composition & method & unit cell \\
\hline
C7H20N3P3F18 (R3, ferroelectric trigonal perovskite, 300 K) & experiment & a = 7.844 Å \\
TiO2 (P42/mnm) & experiment & a = 4.589 Å, c = 2.958 Å, 10.38 Å³ per atom \\
BiCuSeO (P4/nmm, ceramic, ZrCuSiAs-type tetragonal, 300 K) & experiment & a = 3.922 Å, c = 8.916 Å \\
Li2ZnGeSe4 (Pc, powder) & experiment & b = 6.865 Å \\
TiF2 (Fm-3m) & experiment & a = 5.155 Å, 11.42 Å³ per atom \\
(NH4)2TiOF4 (P21/m, monoclinic chain structure) & experiment & a = 6.324 Å, b = 7.542 Å, c = 11.009 Å \\
Cd2H4C4S3N6O4 (P21/c, 293 K) & experiment & 12.44 Å³ per atom \\
SrFe2(P2O7)2 (P-1) & experiment & a = 4.795 Å, b = 7.108 Å, c = 7.83 Å \\
Rb2CdO2 (Pbcn) & experiment & c = 6.183 Å \\
Al2CuO4 (Fd-3m, powder) & experiment & a = 8.052 Å \\
K3HoV2O8 (P-3m1, 293 K) & experiment & a = 5.849 Å, c = 7.574 Å, 16.03 Å³ per atom \\
CoH6N2Cl2 (Imma) & experiment & a = 7.403 Å, b = 7.991 Å, c = 8 Å, 10.76 Å³ per atom \\
CaTiO3 (Pnma, 298 K) & experiment & a = 5.442 Å, b = 7.64 Å, c = 5.378 Å, 11.18 Å³ per atom \\
HoH9C4N2O8 (Pca21, 290 K) & experiment & a = 18.3 Å, b = 6.585 Å, c = 7.582 Å, 9.52 Å³ per atom \\
Ag2Ta4O11 (R-3c) & experiment & a = 6.21 Å, c = 36.871 Å \\
CdBiSe2Br (Pnma, 293.15 K) & experiment & b = 4.119 Å \\